Values from experiment

SrO (Fm-3m, with the zero-point motion left in, extrapolated to 0 K, from enthalpies of formation and atomisation) was studied experimentally, and its cohesive energy equals 5.2 eV per atom.
Pt (Fm-3m, with the zero-point energy taken out) was studied experimentally, and its cohesive energy equals 5.9 eV per atom.
Ni (Fm-3m, with the zero-point energy taken out) was studied experimentally, and its cohesive energy equals 4.5 eV per atom.